| Compound | Eg (eV) |
|---|---|
| Rb3AuP2Se8 | 2.22 |
| Ag3AuSe2 | 0.9 |
| EuAu5 | 0 |
| Ta3Au | 0 |
| AuPb2 | 0 |
| PrAu2Si2 | 0 |